Consider Li6PS5Cl, which has an energy gap of about 3.88 eV.

NiPSe3 is a semiconductor whose energy gap is 1.2 eV.

Another example is Li4P2S6, with an energy gap of approximately 3.74 eV.

P3Pd7 has no energy gap: it is a metal.

The energy gap of KBiP2S6 is 2.3 eV.

It takes 2.2 eV to lift an electron across the energy gap of Cu6PS5Br.